Bandgap
- ScP: 1.1 eV
- Sc2Se3: 2.13 eV
- Sc6OsTe2: 0 eV
- ScV0.6P0.4O4: 3.2 eV